Laboratory data

formula & method & melting point [K] \\
\hline
LaSF (P4/nmm) & experiment & 1710 \\